Experimental results

composition & method & longitudinal speed of sound [km/s] \\
\hline
U3Si2 (P4/mbm, at 96% of the full density, at 300 K, by ultrasonic pulse-echo, on a polycrystal) & experiment & 3.77 \\